Reported measurements

formula, source, unit cell
Ce5Sn3 (I4/mcm), measured, "a = 12.591 Å, c = 6.174 Å, 30.59 Å³ per atom"
"BeF2 (P3121, 100 K)", measured, "a = 4.739 Å, c = 5.188 Å"